Ru is a metal (Eg = 0 eV). What is the bandgap of LaRu2? It has none, as it is a metal. CeRu3B2 is a metal (Eg = 0 eV). The bandgap in TiSiRu2 amounts to 0.24 eV.